ytterbium manganite
Band-gap energy: 1.35 eV

LuFeO3
Band-gap energy: 2.06 eV